Table 4. Energy gap of some solids
Material	$E_g$ (eV)
YTaN2O	2.1
vanadium(III) nitride (VN)	0
Sr3BiN	0.89
calcium nitride (Ca3N2)	1.55
Mn3As2H26S8N10	2.46
V3PN	0
SmHfO2N	2.85
silicon nitride (Si3N4)	5.05
copper(I) azide	4.17
Ca6Sb0.94Bi1.06N2	1.1